Gap
- Sr2InO3CuSe: 1.88 eV
- KCu3S2: 1.46 eV
- CsCuPSe3: 2.44 eV
- Cu4Al3: 0 eV
- CuTe2I: 1.2 eV
- BaCuTeF: 2.3 eV